Some typical values of the forbidden gap are 1.86 eV for TlGaSn2Se6, 2.6 eV for Tl2SiS3, 1.6 eV for Tl2Mn2O7, 1.57 eV for Tl2Hg3Se4, 0.25 eV for Tl2SnTe5 and 0 eV for PdTl2.